Zr5Sb3 has no band gap: it is a metal. Sr2GaSbO6 possesses a band gap of 3.83 eV.